CeRhIn5 is metallic, so its band gap is 0 eV.

What is the band gap of LaRhP? It has none, as it is a metal.

For RhSeCl, the band gap is about 1.4 eV.

The band gap of RhTh is 0 eV, as it is metallic.

Y2Rh3Sn5 is a metal, with no band gap.

CeRhAl4Si2 has no band gap: it is a metal.